Some typical values of the band-gap energy are 0 eV for MoWC2, 3.5 eV for CsIn0.33W1.67O6, 3.1 eV for Na2W4O13 and 3.5 eV for CsTi0.5W1.5O6.